Experimental results

formula, source, value [cm-1/GPa]
"In2O3 (Ia-3, powder, cubic bixbyite, 300 K): Tg mode at 628 cm-1, linear term at zero pressure", lab-measured, 6
"C2H6O6 (P21/c, powder): Pressure slope dν/dP of the infrared mode at 1621 cm-1 (C-O and C=O stretching mixed with O-H bending) in α-oxalic acid dihydrate, from ambient pressure to 2 GPa (phase I); positive means stiffening under compression", lab-measured, 5.6
"CoF2 (P42/mnm, rutile, 300 K): A1g", lab-measured, 8.4
Bi2Se3 (C2/m): Pressure coefficient of the Ag(8) Raman mode (172 cm-1 at 9.8 GPa) of monoclinic C2/m beta-Bi2Se3 between about 10 and 19 GPa at room temperature; positive means the frequency rises with pressure, lab-measured, 2.12
"HfS2 (P-3m1, 295 K): Linear pressure coefficient of the Eg Raman mode (260.2 cm-1 at zero pressure) of bulk 1T-HfS2, hydrostatic pressure up to 10 GPa at room temperature (positive = stiffens)", lab-measured, 2.33
Cd(GaS2)2 (I-4): Zero-pressure slope dω/dP of the E(LO) Raman mode at 350 cm-1 under hydrostatic pressure (positive: frequency rises on compression), lab-measured, 4
"ZnO (P63mc, wurtzite, 300 K): A1(TO), linear coefficient up to 5.5 GPa", lab-measured, 4.91
"SiC (P63mc, 4H polytype): E2(TO) shift per uniaxial stress", lab-measured, -1.96
"Al2O3 (R-3c, powder): Pressure slope dω/dP of the Eg Raman mode at 378 cm-1; positive means the frequency rises with pressure", lab-measured, 1.335
"GdMnO3 (Pnma, powder, orthorhombic perovskite, 300 K): B2g mode at 522 cm-1, 0-20 GPa", lab-measured, 1.88
"Te2Mo (P63/mmc): Pressure slope of the out-of-plane A1g Raman mode (about 174 cm-1 at ambient pressure) of bulk 2H-MoTe2, linear fit between about 6 and 16.5 GPa, not the initial slope; positive means the mode stiffens under compression", lab-measured, 2.2
"Ga2S3 (Cc, powder): Zero-pressure slope with hydrostatic pressure of the A'(9) Raman mode at 324 cm-1 (linear term of a quadratic fit; positive means it stiffens on compression)", lab-measured, 5.2
"LiNbO3 (R3c, ferroelectric): A1(LO2), uniaxial compression along x, Z(YY)Z geometry; positive = hardening under compression", lab-measured, 3.66
"Y2O3 (C2/m, nanostructure, 295 K): Linear pressure coefficient dω/dP of the Raman mode of monoclinic B-type Y2O3 at 505.6 cm-1 (zero pressure; tentatively Ag(12)); positive means the mode stiffens under hydrostatic compression", lab-measured, 3.79
"CuBiSeO (P4/nmm, powder): Pressure coefficient of the frequency of the BiCuSeO Raman mode (M5, assigned to Eg) that splits from the upper A1g peak at 18.3 GPa and is seen only from that pressure up, the crystal staying tetragonal; positive means the mode stiffens under compression", lab-measured, 1.94
K2Ca(CO3)2 (R-3m): pressure shift of the highest Raman mode (Eg asymmetric carbonate stretch), lab-measured, 5.78
"Be (P63/mmc, hexagonal close-packed (alpha), 300 K): E2g, linear coefficient of quadratic fit in pressure up to about 80 GPa", lab-measured, 2.806
"ZrSiO4 (I41/a, polycrystal): Hydrostatic pressure slope of the reidite Bg Raman mode at 237.9 cm-1 (ambient), linear fit above 10 GPa at room temperature; positive means stiffening under compression", lab-measured, 0.36
"ScVO4 (I41/amd, powder): Pressure coefficient dω/dP of the lowest T(Eg) translational Raman mode (119.3 cm-1 at ambient pressure) of zircon-type ScVO4, hydrostatic compression to about 8 GPa; positive means the frequency rises with pressure", lab-measured, 0.89
"LuCrO3 (Pnma, polycrystal): pressure coefficient of the Ag(4) octahedral rotation Raman mode", lab-measured, 2.21
"Be (P63/mmc, polycrystal, 295 K): Initial slope of the Raman-active E2g (zone-centre TO) phonon frequency of hcp Be with hydrostatic pressure at room temperature: the linear coefficient of the fit E = 459 + 2.806 P - 0.011 P^2 (E in cm-1, P in GPa) to data up to about 80 GPa; positive means the mode stiffens under compression; uncertainty 0.113", lab-measured, 2.806
"InN (P63mc, film, 295 K): Slope of the A1(TO) zone-centre phonon frequency (449 cm-1 at zero pressure) with hydrostatic pressure (positive: stiffens on compression)", lab-measured, 5.3
"Sb2S3 (Pnma, powder, orthorhombic Pnma, 300 K): B1g(1), linear coefficient at ambient pressure", lab-measured, 2.2
"CuBiSeO (P4/nmm, powder): Pressure coefficient of the lowest Eg Raman mode (59.7 cm-1 at ambient pressure) under quasi-hydrostatic compression, not biaxial strain; positive means the frequency rises with pressure", lab-measured, 0.56
"ZnO (P63mc, wurtzite, 300 K): A1(LO), linear coefficient up to 5.5 GPa", lab-measured, 4.56
"Bi2Se3 (R-3m, rhombohedral tetradymite, 300 K): Eg(2), from ambient pressure", lab-measured, 4.1
"ZnFe2O4 (Fd-3m, spinel, 300 K): F2g(1), 221 cm-1", lab-measured, 1.31
"ZnGa2Se4 (I-42m, defect stannite, 300 K): A1 symmetry, second mode, linear coefficient", lab-measured, 2.57
"MgTiO3 (R-3, powder): Pressure slope of the Eg Raman mode at 641 cm-1 (Ti-O stretch); the frequency rises on compression, linear fit to 31 GPa at room temperature", lab-measured, 4.345
"CuBiSeO (P4/nmm, powder): Pressure slope of the frequency of the second Eg Raman mode of BiCuSeO (88.0 cm-1 at ambient pressure); positive means that the mode stiffens on compression", lab-measured, 0.93
"WS2 (P63/mmc, nanostructure, 300 K): Linear pressure coefficient up to 20 GPa of the in-plane infrared E1u mode (356.7 cm-1 at ambient pressure), measured on multiwall WS2 nanotubes rather than a flat crystal; positive means the mode hardens with pressure; uncertainty 0.02 cm-1/GPa", lab-measured, 1.31
"InAs (P63mc, nanostructure): Linear rise of the zone-centre LO phonon frequency (239.5 cm-1 at zero pressure) of wurtzite InAs per GPa of hydrostatic pressure, up to about 11 GPa; positive means stiffening under compression", lab-measured, 3.23